Table 7. Energy gap of some solids
Material	E_g (eV)
PbSbO2Br	2.67
PrRu4Sb12	0
Sb2PbO6	3.54
AgSbO3 (ilmenite)	2.4